The energy gap is 0.4 eV for Sr(RuO3)2, 3.82 eV for SrLa4Ti4O15, 3.13 eV for Sr2CdGe2OS6, 3.39 eV for SrMnGe2O6, 1.3 eV for SrP2 and 2.0 eV for Sr2GeSe4.